V₃Sb₂ has a band gap of 0 eV. It is a metal. With a band gap of around 3.3 eV, Sb₅O₇I is a wide-gap material. The valence and conduction bands of cesium antimony bromide (Cs₃Sb₂Br₉) are separated by 2.36 eV. MnSb₂Se₄ is known to have a band gap of around 0.31 eV. For gold diantimonide (AuSb₂), the band gap is zero. Rb₃Sb₂Br₉ is a semiconductor with a band gap of around 2.48 eV. Tb₄GaSbS₉ is known to have a band gap of about 2.44 eV. Sb₂Zr₃ is a metal (E_g = 0 eV). The band gap of ScPdSb is around 0.23 eV. The band gap of Si₂Sb₂Te₅ is approximately 0.62 eV.